## Mn3GaC (Pm-3m, powder): Temperature of the first-order transition between ferromagnetic order (above) and the antiferromagnetic ground state (below), in which Mn spins alternate in sign between successive (111) planes
Measured results
value: 170 K

## NbB2 (P6/mmm, polycrystal): Superconducting transition temperature (resistive onset) of NbB2 with 75% of the Nb replaced by Mo; pure arc-melted NbB2 showed no superconductivity
Measured results
value: 8.15 K

## Fe (Im-3m): Ferromagnetic Curie temperature of bcc Fe with 10 at.% of the Fe replaced by Ru (pure Fe: 1043 K)
Measured results
value: 838 K

## NiPS3 (C2/m, nanostructure, 6 layers): Néel temperature (zigzag antiferromagnetic order) of a 6-layer NiPS3 sheet; slightly below the bulk value of about 155 K
Measured results
value: 149 K

## CeIn5Rh (P4/mmm): Onset temperature of the commensurate (1/2, 1/2, 1/2) antiferromagnetic order, seen alongside the incommensurate order, with 30% of Rh replaced by Co
Measured results
value: 3 K

## K(FeAs)2 (I4/mmm): Resistive superconducting transition temperature of KFe2As2 with Co on 3.4% of the Fe sites, down from 4.4 K undoped and 2.9 K at 1.7% Co; no transition is seen down to 50 mK at 4.2% Co
Measured results
value: 1.7 K

## CrPS4 (C2/m): Neel temperature, below which the paramagnet orders as an A-type antiferromagnet (ferromagnetic (001) layers alternating in sign along c)
Measured results
value: 38 K

## Sr(MnAs)2 (P-3m1): Néel temperature of SrMn2As2, below which the Mn moments order as a collinear antiferromagnet (moments in the ab plane, antiparallel from one Mn plane to the next); uncertainty 2 K
Measured results
value: 118 K

## CoB (Pnma): Ferromagnetic Curie temperature of CoB with 50% of the Co replaced by Mn
Measured results
value: 414 K

## Ca(CoAs)2 (I4/mmm): Antiferromagnetic transition temperature from susceptibility with 11% of the Co replaced by Ni, down from 52 K in the Ni-free crystal (neutron diffraction found no ordered moment above about 0.05 muB at this composition)
Measured results
value: 10.5 K

## Ru (P63/mmc): Néel temperature of antiferromagnetic, probably incommensurate, order in disordered hcp Ru with 71 at.% of the Ru replaced by Fe (124 ± 10 K)
Measured results
value: 124 K

## CuGeO3 (Pmma): Spin-Peierls (chain dimerisation) transition temperature with 1.9% of the Cu replaced by Ni, down from 14.04 K in the undoped crystal
Measured results
value: 11.5 K

## CrGaCo2 (Fm-3m): Chemical order-disorder temperature from the L21 to the B2 phase in Co2(Cr1-xFex)Ga, almost constant (within ±13 K) as Fe replaces Cr across the series x = 0 to 1
Measured results
value: 1082 K

## CoB (Pnma): Ferromagnetic Curie temperature of CoB with 60% of the Co replaced by Mn
Measured results
value: 459 K

## Mn3Ge (Pm-3m): Curie temperature of the ferromagnetic order reported for bulk cubic L1₂ (Cu3Au-type) Mn3Ge made at high pressure
Measured results
value: 400 K

## MnGaCo2 (Fm-3m, polycrystal): Temperature of the L21 to B2 order-disorder transition (Mn and Ga mix on heating) in Co2MnGa with half of the Co replaced by Ni (NiCoMnGa)
Measured results
value: 1151 K

## NiS2 (Pa-3, polycrystal): Temperature of the first-order transition from antiferromagnetic metal (below) to antiferromagnetic insulator (above) in NiS1.48Se0.52 (26% of S replaced by Se)
Measured results
value: 38.2 K

## NiO (Fm-3m): Néel temperature, below which the Ni spins take type-II antiferromagnetic order (ferromagnetic (111) planes alternating in sign); continuous transition from the paramagnet
Measured results
value: 530 K

## V (Im-3m, polycrystal): Melting temperature of vanadium at a pressure of about 246 GPa, reached by shock compression (approximate; the highest point of the measured melting curve, consistent with the Simon curve of static diamond-anvil data to about 100 GPa)
Measured results
value: 5830 K

## Al(FeB)2 (Cmmm): Antiferromagnetic Neel temperature, above the ferromagnetic transitions, with Mn on 31% of the Fe sites
Measured results
value: 300 K

## VSe2 (P-3m1): Temperature of the transition on cooling to the commensurate charge-density-wave state: about 75 K in pure VSe2 and relatively insensitive to replacing V by Nb, with the anomaly still seen at 10% Nb
Measured results
value: 75 K

## MgB2 (P6/mmm): Superconducting transition temperature of MgB2 with 3.2% of the Mg replaced by Fe, in a weakly ferromagnetic crystal that falls below the trend of the others (38.8 K undoped)
Measured results
value: 26.1 K

## MnSn2 (I4/mcm): Néel temperature of MnSn2 (approximate): on cooling, the paramagnet orders into the upper of its two antiferromagnetic states
Measured results
value: 325 K

## Nb3Al (Pm-3n, polycrystal): Superconducting transition temperature (the value itself, not a shift) of A15 Nb3Al with a nominal 2.5% of the Nb replaced by Ti; the highest in a series with 0 to 3% Ti, and above that of undoped Nb3Al made by the same rapid heating, quenching and transformation route
Measured results
value: 16.7 K